Some typical values of the energy gap are 1.63 eV for bismuth thioiodide (BiSI), 3.0 eV for bismuth pyrotitanate, 0 eV for BiCu, 0.25 eV for Bi2TeSe2, 1.91 eV for C8H22N2OBi2I8 and 0.16 eV for PbBi0.4Sb1.6Te4.